The band gap is 0 eV for GePt, 0 eV for CaPtSi3, 0 eV for CePt, 0 eV for InPt3, 2.16 eV for cesium chloroplatinate, 0 eV for Nb2Pt, 1.36 eV for (NH4)2PtI6, 0 eV for lanthanum platinum borocarbide, 0 eV for PtSbS and 0 eV for UPt4Ge12.